$E_g$(Tl6SI4) = 2.04 eV. CrPS4 (C2) is characterized by an energy gap of 2.0 eV. It takes approximately 1.4 eV to lift an electron across the energy gap of HgCr2S4. The energy gap in SnS0.1Se0.9 amounts to about 0.86 eV. Ba8Sn4S15 exhibits an energy gap of 2.31 eV. Another example is Tl2Ge2S5, with an energy gap of 2.6 eV. What is the energy gap of Pb4SCl6? It is approximately 2.5 eV. Rb2Sn4S9 has a wider energy gap (2.56 eV) than CsEuAsS3 (2.0 eV). The energy gap of CuGa0.95In0.05S2 is 2.41 eV.